Some typical values of the energy gap are 0.26 eV for calcium magnesium silicide and 0 eV for Ir₄Sc₅Si₁₀.